Some typical values of the band gap are 2.43 eV for Zn5CdSe6, 2.09 eV for Cs6Sn2Se4(PSe5)2, 2.13 eV for scandium(III) selenide (Sc2Se3) and 0.78 eV for copper germanium selenide (Cu2GeSe3).